Band gap
- ErV2BiO8: 2.63 eV
- Ba2BiInS5: 1.55 eV
- AgPbBiSe3: 0.48 eV
- Cs3Bi2I6Cl3: 2.07 eV
- cesium nonachlorodibismuthate: 3.28 eV
- Bi3Fe: 0 eV
- TlBiP2S6: 1.81 eV
- C18H42Bi2I9N3: 2.02 eV
- Cs3Sb0.48Bi1.52Cl9: 2.88 eV
- BaZr0.999Bi0.001O3: 4.9 eV